According to lab measurements, Mn2SiO4 (Pnma) has an elastic constant C22 of 206.8 GPa.

In the laboratory, MgSiO3 (Pbca) shows an elastic constant C22 of 233 GPa.

In the laboratory, Bi2Fe4O9 (Pbam, 295 K) shows an elastic constant C22 of 141.2 GPa.

In the laboratory, BaSO4 (Pnma) shows an elastic constant C22 of 83.65 GPa.

According to lab measurements, Al0.995Fe0.005HO2 (Pnma) has an elastic constant C22 of 391.5 GPa.

In the laboratory, GdScO3 (Pnma) shows an elastic constant C22 of 248 GPa.